GeBi₄Te₇ has an energy gap of 0.21 eV.

Bi0.6Dy0.4VO4 is characterized by an energy gap of around 2.62 eV.

Uranium dibismuthide (UBi₂) has an energy gap of 0 eV. It is a metal.

What is the energy gap of Cs₂BiAgCl₆? It is 2.77 eV.